Table 7. Bandgap of some solids
Material	E_g (eV)
As3W2	0
TiAs	0